What is the bandgap of Nb6C5? It has none, as it is a metal. The bandgap of Nb5SiB2 is 0 eV, as it is metallic. How wide is the bandgap in LiNb0.75Ta0.25O3? It's 4.1 eV. LiBi4Nb3O14 is a semiconductor whose bandgap is approximately 3.0 eV. The bandgap of Nb3Ga is 0 eV, as it is metallic. NbRu3 is metallic, so its bandgap is 0 eV.